Ce₃Sb₄Au₃'s bandgap is around 0.07 eV. The valence and conduction bands of CsCuCe₂S₆ are separated by approximately 2.0 eV. Cerium metal is metallic, so its bandgap is 0 eV. Another example is cerium(III) sulfide (Ce₂S₃), with a bandgap of about 2.0 eV. Cerium disilicide (CeSi₂) is a metallic conductor, and has no bandgap. $E_g$(cadmium diphosphide) = 2.02 eV. The bandgap in CsCdTmTe₃ amounts to 2.01 eV. For Cd0.95Mn0.05Te, the bandgap is about 1.66 eV. Take the bandgap of CsCdAuS₂ to be 3.06 eV. The valence and conduction bands of Cu2CdGeS2.4Se1.6 are separated by about 1.75 eV.